Band gap
- NaRhO2: 1.8 eV
- PrScO3: 4.74 eV
- In2O3(ZnO)3: 2.6 eV
- Sm2Ti2S2O5: 2.0 eV
- Ti0.995Cu0.005O2: 3.17 eV
- Zn3Ta2O8: 4.5 eV